Al2Mg3 is a metallic conductor, and has no band gap.

UAlRh is a metallic conductor, and has no band gap.